Tl3TaS4 is known to have a bandgap of 2.6 eV. TlHgCl3 is characterized by a bandgap of 2.74 eV. What is the bandgap of TlNi2Se2? It has none, as it is a metal. What is the bandgap of La3Tl? It has none, as it is a metal.